| composition | saturation moment per atom [μB], measured |
|---|---|
| VPt3 (Pm-3m, 4.2 K) | 0.025 |
| EuAl0.72Ga3.28 (I4/mmm, 1.8 K) | 1.4 |